SmTe
Bandgap: 0.63 eV

KSmGeSe4
Bandgap: 2.2 eV

SmCo9Si4
Bandgap: 0 eV

SmOCl
Bandgap: 4.74 eV

SmZnAsO
Bandgap: 1.9 eV

Sm4GaSbS9
Bandgap: 2.23 eV